Table 9. Forbidden gap of some solids
Material	$E_g$ (eV)
NbTe₄	0
HfS1.81Te0.19	0.88